Nb₃As
Energy gap: 0 eV

Nb₅Sb₄
Energy gap: 0 eV

Sr₂GaNbO₆
Energy gap: 3.8 eV

Ag₂Nb₄O₁₁
Energy gap: 3.1 eV

AlNb₂
Energy gap: 0 eV

Nb₆Sn₅
Energy gap: 0 eV